| Compound | $E_g$ (eV) |
|---|---|
| LiMgP | 2.43 |
| CsAgPSe3 | 2.55 |
| Cd4P2Cl3 | 2.21 |
| Li4P2S6 | 3.74 |
| GeP | 0.9 |
| Ca2Cu6P5 | 0 |